H₄Pb₃C₄Br₄O₄ has a wider band gap (3.71 eV) than C₄H₄N₆O₅ (2.45 eV).

Na₂ZnGe₂S₆ is characterized by a band gap of around 3.25 eV.

Eg(Cu₂CdGeS₄) = 2.05 eV.

The accepted value for the band gap of Li₂CdGeSe₄ is approximately 2.5 eV.

The band gap is 3.2 eV in Pb₅Ge₃O₁₁, against 2.5 eV in Ba₃GeTeS₄.

Y₂AlGe₃ is a metallic conductor, and has no band gap.

The band gap in BaCdGeS₄ amounts to 2.58 eV.

Cs₂CdGe₃Se₈ possesses a band gap of 2.49 eV.